Y₃Co is metallic, so its band gap is 0 eV. Y₂Co₁₇ is metallic, so its band gap is 0 eV. Cobalt diselenide is a metal (E_g = 0 eV). LaCo₂AsN is metallic, so its band gap is 0 eV. EuCo₂Si₂ has no band gap: it is a metal. The accepted value for the band gap of rubidium germanium trichloride is approximately 3.9 eV.